Gap
- La3In: 0 eV
- La2Co2Se2O3: 1.4 eV